Values from experiment

## Sr2Fe0.25Ni0.75Te0.91O6 (C2/m, 295 K)
Experimental results
highest zone-centre phonon: 757 cm⁻¹

## LaSO (Cmce, powder)
Experimental results
highest zone-centre phonon: 498 cm⁻¹

## As (Cmce, orthorhombic, black phosphorus type)
Experimental results
highest zone-centre phonon: 258 cm⁻¹

## Y2Ir2O7 (Fd-3m, polycrystal, 295 K)
Experimental results
highest zone-centre phonon: 700 cm⁻¹

## Si3N4 (P63/m, ceramic, beta, 300 K)
Experimental results
highest zone-centre phonon: 1040 cm⁻¹

## BaBiO3 (C2/m, breathing-distorted perovskite)
Experimental results
highest zone-centre phonon: 565 cm⁻¹

## OsO2 (P42/mnm, 295 K)
Experimental results
highest zone-centre phonon: 725 cm⁻¹

## GaS (R3m, 3-layer polytype, nanostructure)
Experimental results
highest zone-centre phonon: 359 cm⁻¹

## CaC2 (I4/mmm, powder)
Experimental results
highest zone-centre phonon: 1860 cm⁻¹

## DyVO4 (I41/amd)
Experimental results
highest zone-centre phonon: 889 cm⁻¹

## MgTi2O5 (Cmcm, at room temperature, by Raman spectroscopy, on a powder)
Experimental results
highest zone-centre phonon: 784 cm⁻¹

## RbAgF3 (I4/mcm, powder, tetragonal distorted perovskite, 300 K)
Experimental results
highest zone-centre phonon: 477 cm⁻¹

## V2O5 (Pmmn)
Experimental results
highest zone-centre phonon: 992 cm⁻¹

## KBr (Fm-3m, film)
Experimental results
highest zone-centre phonon: 115 cm⁻¹

## HfS2 (P-3m1, 1T, 300 K)
Experimental results
highest zone-centre phonon: 337 cm⁻¹